| Material | $E_g$ (eV) |
|---|---|
| Ag2ZnSiS4 | 3.28 |
| NaB3P2S10 | 3.42 |
| K3Ta2S11 | 2.21 |
| Ba8Sn4S15 | 2.31 |